Gap
- KHgAs: 0.14 eV
- zirconium monoarsenide: 0 eV
- gallium monoarsenide: 1.42 eV
- InAs0.4Sb0.6: 0.1 eV
- As0.19P0.81: 0.2 eV
- InAs0.66P0.34: 0.7 eV
- K7TaAs4: 1.8 eV
- germanium arsenide: 0.8 eV
- LaCo2AsN: 0 eV
- platinum diarsenide (PtAs2): 0.5 eV